Another example is Pb5S2I6, with a band gap of about 1.8 eV. PGO (Pb5Ge3O11) possesses a band gap of about 3.2 eV. BaPb3 is a metal, with no band gap. It takes 3.49 eV to lift an electron across the band gap of Pb2Se2O7. Pb3Yb is a metallic conductor, and has no band gap. Ca3PbN is a metal ($E_g$ = 0 eV).